Table 6. Forbidden gap of some solids
Material	$E_g$ (eV)
BaCsFe4As4	0
iron monosilicide (FeSi)	0.06
HoFe0.5Cr0.5O3	1.94
cadmium iron oxide (CdFe2O4)	2.3
SrFe2P2	0
KFe2As2	0
FeGa2.724Al0.276	0.42
AlFe	0
ferrous niobate (FeNb2O6)	2.08
triiron tetraselenide	0